CeMgZn2 is a metal (Eg = 0 eV).

For CeRuSi3, the forbidden gap is zero.

The forbidden gap of CeCd3P3 is approximately 0.75 eV.

The valence and conduction bands of KCeSe4 are separated by approximately 1.59 eV.

For CeRhSn, the forbidden gap is zero.

CeRh2As2 has a forbidden gap of 0 eV. It is a metal.